Reported measurements

By experiment, one obtains for C18H12AuS12 (P-1, powder) a unit cell of a = 6.413 Å, b = 7.551 Å, c = 12.154 Å.
By experiment, one obtains for K8ThMo6O24 (P-1, 293 K) a unit cell of 16.64 Å³ per atom.
Measurements on CoPt3Rh (Fm-3m) yield a unit cell of a = 3.849 Å.
Measurements on PrCdAsO (P4/nmm) yield a unit cell of c = 9.136 Å.
By experiment, one obtains for MnCoGe (P63/mmc, hexagonal Ni2In-type) a unit cell of a = 4.087 Å, c = 5.316 Å.
Measurements on PrMo6O12 (I4/m, 293 K) yield a unit cell of a = 9.915 Å, c = 8.651 Å, 11.19 Å³ per atom.
Measurements on Tl2Cr2O7 (P-1) yield a unit cell of 16.72 Å³ per atom.
By experiment, one obtains for LiH6BrO7 (P63mc, 296 K) a unit cell of a = 7.872 Å, c = 5.499 Å, 9.84 Å³ per atom.
By experiment, one obtains for Ni3TeO6 (R3, trigonal (rhombohedral lattice), corundum-related, hexagonal setting, 300 K) a unit cell of a = 5.11 Å, c = 13.74 Å.
By experiment, one obtains for Nb3ClO7 (Pnma, 293 K) a unit cell of a = 15.502 Å, b = 10.91 Å, c = 3.848 Å, 14.79 Å³ per atom.
By experiment, one obtains for PbBi1.2Sb0.8Te4 (R-3m) a unit cell of a = 4.397 Å, c = 41.697 Å.
Measurements on Fe2As (P4/nmm, powder, 295 K) yield a unit cell of a = 3.628 Å, c = 5.978 Å.
Measurements on NaYbS2 (R-3m) yield a unit cell of a = 3.904 Å.
By experiment, one obtains for Ba2TiSi2O8 (P4bm) a unit cell of a = 8.642 Å, c = 5.63 Å, 16.17 Å³ per atom.
Measurements on Rb4O6 (P-4, powder, low-temperature tetragonal, orbitally ordered, 2.9 K) yield a unit cell of a = 8.649 Å, c = 10.347 Å.
Measurements on Ba2VN3 (Cmce, powder) yield a unit cell of a = 5.861 Å, b = 11.463 Å, c = 12.912 Å.